Band-gap energy
- EuCdGeS4: 2.5 eV
- Cd0.2995Hg0.7005Te: 0.23 eV
- CdGeAs2: 0.53 eV
- Zn0.07Cd0.93S: 2.5 eV
- CeAl2Ga2: 0 eV
- CeIr3B2: 0 eV